Values from experiment

TlFe0.22Al0.78As2O7 (P-1) by measurement -> unit cell a = 6.3 Å, b = 6.4 Å, c = 8.24 Å
Rb2HBrO (P21/m) by measurement -> unit cell a = 6.92 Å, b = 4.48 Å, c = 8.85 Å